Some typical values of the band gap are 0 eV for Ti2InC, 3.0 eV for SiC (α), 0 eV for YbC6, 2.7 eV for copper tetracyanonickelate, 0 eV for LaBrC, 0 eV for YRu2B2C, 0 eV for Ca5C60, 2.3 eV for C22H18NPCuI, 0 eV for trichromium dicarbide and 0 eV for yttrium dicarbide.